Cs₃Sb₂Br₉ has a 2.36 eV bandgap. What is the bandgap of Cs₄Cd(BiCl₆)₂? It is 3.2 eV. Take the bandgap of CsSn₂Br₅ to be 3.3 eV. CsCuS₆ is a semiconductor whose bandgap is about 2.2 eV.